Take the band gap of Tl2TeBr6 to be around 2.06 eV.

Eg(TlGaSn2Se6) = 1.86 eV.

ScTlS2 is a semiconductor. Its band gap is about 1.51 eV.

Going from Tl2TeI6 to TlGaSnSe4, the band gap rises from 1.47 eV to 1.95 eV.

Tl2SnS3 has a 1.44 eV band gap.

The accepted value for the band gap of Tl3VS4 is approximately 1.8 eV.

Tl is a metal, with no band gap.

LaTl3 has a band gap of 0 eV. It is a metal.

AuTl is a metallic conductor, and has no band gap.